formula, source, unit cell
Nb0.9Ta0.1Se2 (P63/mmc), experimental, "a = 3.443 Å, c = 12.52 Å"
KLaO2 (R-3m), experimental, "a = 3.7 Å, c = 18.71 Å, 18.49 Å³ per atom"
"BaCe0.89Gd0.1Cu0.01O3 (Pnma, doped, orthorhombic perovskite, Pmcn setting)", experimental, "b = 8.793 Å, c = 6.233 Å"
"SbH16C5N2Cl5 (Pc, 113 K)", experimental, 11.85 Å³ per atom
ZnSeO3 (Pbca), experimental, "a = 6.225 Å, b = 11.976 Å, c = 7.188 Å, 13.40 Å³ per atom"
"H13C6N3O4 (P-1, 100 K)", experimental, 8.24 Å³ per atom
Nb2O2F3 (C2/c), experimental, c = 5.705 Å
La2Si3Ni (P6/mmm), experimental, a = 4.069 Å
ZnNiP4O12 (C2/c), experimental, 11.65 Å³ per atom
TaTiNb (Im-3m), experimental, a = 3.297 Å
CaPd2Si2 (I4/mmm), experimental, "a = 4.22 Å, c = 9.77 Å"
Sn3F8 (P21/c), experimental, "a = 5.215 Å, b = 5.321 Å"
"TaAs2 (C2/m, monoclinic NbAs2-type, 300 K)", experimental, "a = 9.338 Å, b = 3.385 Å, c = 7.757 Å"
SrGa2Si2O8 (C2/c), experimental, 13.97 Å³ per atom
ZrCo3B2 (R-3), experimental, "a = 8.418 Å, c = 9.132 Å, 10.38 Å³ per atom"
"Zn4B6SeO12 (I-43m, 300 K)", experimental, "a = 7.685 Å, 9.87 Å³ per atom"
HfCu2Te3 (C2/m), experimental, 24.42 Å³ per atom
"Fe2Cu3Se6O18 (P21/c, 293 K)", experimental, 13.24 Å³ per atom
"BaMoO4 (I41/a, powder)", experimental, c = 12.77 Å
InCuS2 (I-42d), experimental, "a = 5.517 Å, c = 11.06 Å, 21.04 Å³ per atom"
"HgWO4 (C2/c, powder)", experimental, "a = 11.361 Å, b = 6.013 Å, c = 5.148 Å"
"N2H10CuC4O4Cl2 (C2/c, 120 K)", experimental, 10.11 Å³ per atom
"Sr2Cu3O5 (Cmmm, powder, 290 K)", experimental, b = 19.396 Å
LaNiO3 (R-3c), experimental, "a = 5.454 Å, c = 13.101 Å, 11.25 Å³ per atom"
"CsCaCl3 (I4/mcm, powder, tetragonal perovskite, 5 K)", experimental, "a = 7.588 Å, c = 10.795 Å"
ZrH2 (I4/mmm), experimental, "a = 3.527 Å, c = 4.46 Å, 9.25 Å³ per atom"
"TbFe2Zn20 (Fd-3m, cubic CeCr2Al20 type, 100 K)", experimental, a = 14.049 Å
"C30H16N9 (P-1, 100 K)", experimental, 11.43 Å³ per atom
"ScNiGe (Pnma, powder)", experimental, a = 6.456 Å
"BaAlSiH (P3m1, powder)", experimental, a = 4.309 Å
"Na5Ga3F14 (P21/c, 293 K)", experimental, 12.42 Å³ per atom
"TiP3O9 (Cc, 298 K)", experimental, 12.60 Å³ per atom